In3Pd2 (P-3m1, polycrystal, 773 K): Maximum solid solubility of Cu in In3Pd2 at 500 °C, about 5 % of all atoms, in equilibrium with Pd-bearing η'-Cu2In and InPd (the saturated phase has about 56 at.% In and 39 at.% Pd) by measurement -> value 5 at.% Cu